| Material | Bandgap (eV) |
|---|---|
| LuI3 | 4.2 |
| Cu3LuS3 | 1.5 |
| LuCo3B2 | 0 |
| Lu2NiMnO6 | 1.56 |